Gap
- CuRh₂S₄: 0 eV
- barium sulphide: 3.8 eV
- SrGe₂O₃S₂: 3.73 eV
- ZnIn₂S₄ (hexagonal): 2.29 eV
- dithulium trisulfide (Tm₂S₃): 2.43 eV
- K₃Cu₃Th₂S₇: 2.49 eV